The accepted value for the bandgap of lanthanum fluoride sulfide (LaSF) is 2.8 eV.

LaSeF (P4/nmm) possesses a bandgap of 2.2 eV.

For potassium fluorosilicate (K2SiF6), Eg = 9.6 eV.

Rubidium fluoride's bandgap is 10.3 eV.

The conduction band of antimony(III) fluoride lies approximately 4.3 eV above its valence band.

The conduction band of zinc nitride fluoride lies 2.8 eV above its valence band.

For cadmium difluoride, the bandgap is around 8.0 eV.

It takes 5.38 eV to lift an electron across the bandgap of Sr2ScO3F.

For manganous fluoride, the bandgap is 9.0 eV.

Another example is barium fluorobromide (BaBrF), with a bandgap of about 8.3 eV.